KEuPSe4 is known to have a band gap of about 1.88 eV.

For Cs2FeP2Se6, $E_g$ = 2.02 eV.

The band gap is 4.9 eV in Zn3Pb3TeP2O14, against 1.9 eV in Ga0.51In0.49P.